Ta₄AlC₃ has a bandgap of 0 eV. It is a metal.

For Ba₂ScTaO₆, Eg = 4.66 eV.

For Ti0.2Ta0.8S2, the bandgap is zero.

ZnTa₂O₆ is a wide-gap material. Its bandgap is 4.36 eV.

CsTaGeS₅ is a semiconductor. Its bandgap is 1.99 eV.

YTaO₄ is an insulator whose bandgap is 5.1 eV.